Tl₄PbTe₃ is known to have a gap of around 0.19 eV.

Ba₂TeO has a wider gap (2.93 eV) than RuTe₂ (0.25 eV).

AuIn₅Te₈ has a 0.77 eV gap.